PbBi2Te4 is characterized by a bandgap of 0.2 eV.

The bandgap in Cs4PbI6 amounts to approximately 3.38 eV.

Take the bandgap of strontium orthoplumbate (Sr2PbO4) to be around 1.75 eV.

BaPb3 is metallic, so its bandgap is 0 eV.